Values from experiment

- Zn2V2O7 (C2/m, powder, 295 K): Monoclinic angle beta of the C2/m phase under a hydrostatic pressure of 1.08 GPa at room temperature (absolute value, cell with a = 6.652 A and c = 4.966 A): value (experimental) 106.1 degrees
- V2CoO4 (Fd-3m, powder, 5 K): Canting angle of the V moments away from the axis of the Co moments at 5 K in stoichiometric ferrimagnetic CoV2O4, the reference without Co-on-V antisites; uncertainty 2 degrees: value (experimental) 20 degrees